{"formula": "MnNiSb (F-43m): Zn fraction x in ZnxNi1-xMnSb below which replacing Ni by Zn leaves the measured magnetization almost unchanged from that of NiMnSb; above this fraction the magnetization falls linearly with x (a composition limit, not a moment; measuring temperature not given in the abstract)", "source": "lab-measured", "value [Zn fraction x on the Ni site]": 0.6}